Cu₃TaSe₄ is a semiconductor with a forbidden gap of 2.35 eV.

For TaSe₃, the forbidden gap is zero.

For Zn₃Ta₂O₈, $E_g$ = 4.5 eV.

RuSiTa has no forbidden gap: it is a metal.

PbTa₄O₁₁ is characterized by a forbidden gap of around 3.8 eV.

K₄Ce₂Ta₁₀O₃₀ exhibits a forbidden gap of 2.3 eV.